Forbidden gap
- CsHfCuS3: 1.7 eV
- BaPrCuS3: 2.1 eV
- zinc disulfide (ZnS2): 2.7 eV
- SnP2S6: 2.3 eV
- Ag2S (monoclinic): 1.0 eV
- manganese thiogallate: 3.47 eV
- Ag8GeS6: 1.39 eV
- AgTlS2: 1.1 eV
- MgYb2S4: 2.5 eV
- PbGa2S4: 2.38 eV